For BaTiO₃, the forbidden gap is approximately 3.22 eV. Take the forbidden gap of CrTaO₄ to be 2.82 eV.